KZn₂BO₃Cl₂ is an insulator. Its bandgap is 6.39 eV. The bandgap of B (β-rhombohedral) is 1.56 eV. Bi(BO₂)₃ is a wide-gap material with a bandgap of 4.55 eV. Co₂B is a metal (E_g = 0 eV). B₂LuOs has no bandgap: it is a metal. What is the bandgap of B₄LuRu₄? It has none, as it is a metal.